[measured] NaNiO2 (C2/m): unit cell = 9.98 Å³ per atom
[measured] Ag3AuTe2 (I4132, powder, cubic petzite, 300 K): unit cell = a = 10.38 Å
[measured] MnTe (P63/mmc): unit cell = a = 4.137 Å, c = 6.717 Å, 24.89 Å³ per atom
[measured] YScFe4 (Fd-3m): unit cell = a = 7.18 Å
[measured] P2Pb3O8 (C2/c): unit cell = 13.93 Å³ per atom
[measured] Sr2GaO3CuSe (P4/nmm, powder): unit cell = a = 3.9 Å
[measured] C4S6 (P21/c, 293 K): unit cell = a = 5.805 Å
[measured] CaBr2 (Pnnm): unit cell = a = 6.584 Å, b = 6.871 Å, c = 4.342 Å, 32.74 Å³ per atom
[measured] CsAgB10H10 (Pbcm): unit cell = a = 9.89 Å, b = 10.84 Å, c = 9.106 Å, 11.09 Å³ per atom
[measured] Dy6FeSb2 (P-62m): unit cell = a = 8.138 Å, c = 4.151 Å, 26.45 Å³ per atom
[measured] NaMnO2 (C2/m, powder): unit cell = a = 5.663 Å, b = 2.86 Å, c = 5.804 Å
[measured] TlF (Pbcm): unit cell = a = 6.096 Å, b = 5.489 Å, c = 5.183 Å, 21.68 Å³ per atom
[measured] RbNbO3 (P-1): unit cell = 17.27 Å³ per atom
[measured] C13H9BrN2O2S (P21/c, 294 K): unit cell = a = 4.422 Å, b = 28.141 Å, c = 10.335 Å
[measured] VCo2Si (Fm-3m): unit cell = a = 5.659 Å
[measured] Tm2NiAl4Ge2 (I4/mmm, polycrystal): unit cell = c = 19.181 Å